Experimental results

- Nb5Si3 (I4/mcm, polycrystal): Cr dissolved in alpha-Nb5Si3 grains coexisting with Nb solid solution and Cr2Nb after 100 h at 1500 °C (saturation content on the Nb-rich side, as % of all atoms, ±0.1; the grains hold 60.5 at.% Nb and 38.0 at.% Si): value (measured) 1.5 at.% Cr